Some typical values of the band gap are 0.8 eV for RuPAs, 2.0 eV for LiEuPSe4, 5.0 eV for Mg2PN3, 4.6 eV for LiCoPO4, 1.46 eV for Co(SiP)3 and 3.3 eV for BPS4.